Table 8. Band-gap energy of some solids
Material	Eg (eV)
FeCo	0
Fe2SiS4	1.54
Fe0.17ZrSe2	0.43
Ba2Ti2Fe2As4O	0
MnFeCoGe	0
Y2FeC4	0
Fe3Si	0
CeFe4P12	0.13
PtFe	0
Fe2As	0